{"formula": "AlCo (Pm-3m)", "source": "experimental", "melting point [K]": 1910}
{"formula": "TeCl4 (C2/c)", "source": "experimental", "melting point [K]": 497}
{"formula": "RbC2N3 (C2/c, powder)", "source": "experimental", "melting point [K]": 463}
{"formula": "Cl2 (Cmce)", "source": "experimental", "melting point [K]": 172}
{"formula": "Rb3TbBr6 (Fm-3m)", "source": "experimental", "melting point [K]": 1050}
{"formula": "NaTl (Fd-3m)", "source": "experimental", "melting point [K]": 578}
{"formula": "Cs3AuP2Se8 (Cc, powder)", "source": "experimental", "melting point [K]": 751}
{"formula": "PrBi (Fm-3m)", "source": "experimental", "melting point [K]": 2070}
{"formula": "SrY2O4 (Pnma)", "source": "experimental", "melting point [K]": 2490}
{"formula": "Mn2V2O7 (C2/m)", "source": "experimental", "melting point [K]": 1350}
{"formula": "Nd2O3 (Im-3m)", "source": "experimental", "melting point [K]": 2580}
{"formula": "C16H18N4O4 (P-1)", "source": "experimental", "melting point [K]": 422}
{"formula": "NbO (Pm-3m)", "source": "experimental", "melting point [K]": 2210}
{"formula": "LiCl (Fm-3m)", "source": "experimental", "melting point [K]": 883}
{"formula": "Zn2V2O7 (C2/m)", "source": "experimental", "melting point [K]": 1150}